LaS1.86Se0.14 exhibits a band gap of around 2.5 eV.

Another example is copper iron tin sulfide (Cu₂FeSnS₄), with a band gap of about 1.5 eV.

K₂Au₄CdS₄ possesses a band gap of 2.79 eV.

Another example is Bi1.1Sb0.9Te2S, with a band gap of 0.36 eV.